Another example is Cs3Sb, with an energy gap of 1.6 eV. ScPdSb is characterized by an energy gap of 0.23 eV.